H2C3Br (P21/c, 150 K) by measurement -> unit cell 13.79 Å³ per atom